CeAl3Ni2 is a metal, with no energy gap. YbCuAl is a metal (E_g = 0 eV). AlFe is a metal (E_g = 0 eV). Si4Al2O2N6 (E_g = 6.2 eV) is an insulator.